For CsBa2Nb3O10, E_g = 3.25 eV.

It takes 3.77 eV to lift an electron across the band gap of barium metaniobate.

Nb0.6Ir0.4 has no band gap: it is a metal.

Sodium metaniobate (NaNbO3) is a wide-gap material whose band gap is 3.4 eV.